compound, source, elastic constant C44 [GPa]
Al0.68Sc0.32N (P63mc), experimental, 110
Ni3Fe (Pm-3m), experimental, 123
"CsI (Pm-3m, 4.2 K)", experimental, 8.25
"Mo (Im-3m, 298 K)", experimental, 108.9
SrF2 (Fm-3m), experimental, 31.7
Mn2SiO4 (Pnma), experimental, 55.6
AgGaSe2 (I-42d), experimental, 21.2
"Zn4Si2H4O10 (Imm2, orthorhombic hemimorphite)", experimental, 15.9